The band gap is 0 eV for Sm(FeGe)₂ and 2.53 eV for SmSF.